Sr0.5Rb0.5BiO3 has no bandgap: it is a metal. What is the bandgap of Sr₂ZnGe₂O₇? It is 4.31 eV. SrAlSi has no bandgap: it is a metal. For Ag₂SrGeS₄, E_g = 1.73 eV. The bandgap in tin(II) selenide amounts to 0.9 eV. Tl₂SnHgSe₄'s bandgap is around 1.26 eV. What is the bandgap of CeRhSn? It has none, as it is a metal. With a bandgap of 3.9 eV, cesium hexachlorostannate is a wide-gap material. Ni₂SnU₂ is a metal (E_g = 0 eV). Tl₂Sn₂S₅ exhibits a bandgap of 1.17 eV.